Values from experiment

formula	value (measured) [bar/K]
Ag (Fm-3m): Pressure needed to raise the melting temperature of silver by one kelvin, dP/dTm (positive: the melting point rises with pressure), as measured by Kennedy and Newton in 1963	181.8
Ag (Fm-3m): pressure needed to raise the melting point by 1 K (dP/dT, the inverse of the melting slope), between 1 bar and 2 kbar	165.4